Gap
- calcium pyroniobate: 4.3 eV
- copper metaborate: 4.0 eV
- Ti0.875V0.125O2: 2.59 eV
- lanthanum orthotellurate: 4.3 eV